Table 6. Band gap of some solids
Material	E_g (eV)
copper tantalum sulfide	2.75
EuCu3Fe4O12	0.12
SrCu2Sb2	0
Cu2WO4	1.97
CuGe2Hf	0
KThCuS3	2.95